KZn2BO3Br2 is an insulator whose bandgap is around 5.93 eV.

Hg3K has a bandgap of 0 eV. It is a metal.